V₃Ir
Energy gap: 0 eV

IrSiY
Energy gap: 0 eV

TaIrSn
Energy gap: 2.4 eV

SrIr₄In₂Ge₄
Energy gap: 0.25 eV